The band gap of Pb₂Rh is 0 eV, as it is metallic. AgRhO₂ is a semiconductor with a band gap of about 1.7 eV. RhBi₂ is metallic, so its band gap is 0 eV. With a band gap of about 1.6 eV, lanthanum rhodium oxide is a semiconductor. Mo0.8Rh0.2 is a metal, with no band gap. What is the band gap of LaRh₅? It has none, as it is a metal. La₂Rh₃Ge₅ has a band gap of 0 eV. It is a metal. The band gap of CeRhSi₃ is 0 eV, as it is metallic. What is the band gap of Rh₅Y? It has none, as it is a metal. Consider NaRhO₂, which has a band gap of around 1.8 eV.